PNb9O25 (I4/m, powder, tetragonal Wadsley-Roth shear structure) by measurement -> unit cell a = 15.62 Å, c = 3.83 Å
MgTm2Se4 (Fd-3m, powder, normal spinel) by measurement -> unit cell a = 11.48 Å
NaBH6N2 (P21/c, 298 K) by measurement -> unit cell 9.2 Å³ per atom
KMnP (P4/nmm, powder, 12 K) by measurement -> unit cell c = 7.62 Å
Rb2S5 (P212121) by measurement -> unit cell a = 6.63 Å, b = 6.84 Å, c = 17.84 Å, 28.9 Å³ per atom
C6H6S6 (P21/c, 293 K) by measurement -> unit cell a = 8.11 Å, b = 6.15 Å, c = 10.24 Å
DyNiSn (Pnma, polycrystal) by measurement -> unit cell c = 7.66 Å
SrCeCuSe3 (Pnma) by measurement -> unit cell a = 8.46 Å, b = 4.22 Å, c = 16.63 Å
Na3AlAs2 (Ibam) by measurement -> unit cell a = 13.6 Å, b = 6.89 Å, c = 6.23 Å
U3Tl2I4O20 (P-1) by measurement -> unit cell 16.8 Å³ per atom
TbScO3 (Pnma) by measurement -> unit cell b = 7.91 Å
EuBrO (P4/nmm) by measurement -> unit cell a = 3.92 Å, c = 8.02 Å, 20.6 Å³ per atom
H4C5NClO2 (P21/c, 293 K) by measurement -> unit cell 11.4 Å³ per atom
Zn0.85Co0.15O (P63mc, wurtzite) by measurement -> unit cell a = 3.26 Å
Zn0.8166Fe0.1834S (P63mc) by measurement -> unit cell a = 3.83 Å
MnGa2Co (Fm-3m, polycrystal, 295 K) by measurement -> unit cell a = 5.83 Å
C10H10Os (Pnma, 293 K) by measurement -> unit cell a = 7.08 Å, b = 8.91 Å, c = 12.79 Å
BaGa2Sb2 (Pnma, 293 K) by measurement -> unit cell a = 25.45 Å, b = 4.44 Å, c = 10.27 Å, 29.0 Å³ per atom
ZrC (Fm-3m, polycrystal, 97.3% dense) by measurement -> unit cell a = 4.7 Å
CsSbS2 (P21/c) by measurement -> unit cell b = 9.78 Å
Na8Ga5.39Si40.61 (Pm-3n, type-I clathrate, 302 K) by measurement -> unit cell a = 10.32 Å
Ba2H6C4O4F (C2, 298 K) by measurement -> unit cell 14.1 Å³ per atom
CaV4(CoO4)3 (Im-3) by measurement -> unit cell a = 7.34 Å
Cs2SnGe3O9 (P63/m) by measurement -> unit cell a = 7.29 Å, c = 10.47 Å, 16.1 Å³ per atom